Reported measurements

KZnF3 (Pm-3m) by measurement -> unit cell a = 4.054 Å
YbH3CN3 (P63/m, 293 K) by measurement -> unit cell a = 5.26 Å, c = 6.67 Å, 9.99 Å³ per atom